Bi2Pt is a metal (Eg = 0 eV).

Bismuth disulfide and dibismuth trimolybdenum dodecaoxide (Bi2Mo3O12) have band gaps of 1.1 and 2.88 eV, respectively.

For sodium bismuthate, Eg = 2.6 eV.

With a band gap of 1.8 eV, CuBi(WO4)2 is a semiconductor.

RbBiS2's band gap is 1.36 eV.

BiLa is a metallic conductor, and has no band gap.

Bi6Tl3 is a metal (Eg = 0 eV).

Take the band gap of bismuthyl chloride (BiOCl) to be 3.22 eV.

Another example is Bi2Te2S, with a band gap of around 0.22 eV.